Experimental results

composition, source, highest zone-centre phonon [cm⁻¹]
GaN (F-43m), experimental, 552
"Bi2Se3 (R-3m, 4 K)", experimental, 178
"Cs2GeF6 (Fm-3m, powder)", experimental, 614
"ZrSnS3 (Pnma, 5 K)", experimental, 332
"BeBr2 (Ibam, powder)", experimental, 585
"Na4HgP2 (R-3m, powder)", experimental, 350
"WSe2 (P63/mmc, few layer, 2 layers, 2H intrinsic bilayer, 300 K)", experimental, 309
"EuC2 (C2/c, powder)", experimental, 1840